FePS and NaFe(WO₄)₂ have bandgaps of 0.25 and 2.3 eV, respectively. FeAsS ($E_g$ = 0.78 eV) is a semiconductor. Sr₂SnS₃F₂ is a wide-gap material. Its bandgap is 3.06 eV. For Cs₂AgF₄, the bandgap is 2.2 eV. With a bandgap of 3.62 eV, Sn₃PO₅F is a wide-gap material.